For rubidium germanium trichloride (RbGeCl3), the band gap is about 3.9 eV. The band gap in Rb2AgPS4 amounts to 2.6 eV. PuRh3 is a metal, with no band gap. PuPt3 is a metal, with no band gap. Pu2TeO2 is a semiconductor whose band gap is approximately 0.65 eV. PuPt2In7 is metallic, so its band gap is 0 eV.